For SnC2(SN)2, $E_g$ = 3.37 eV. For FeS, the energy gap is approximately 0.1 eV.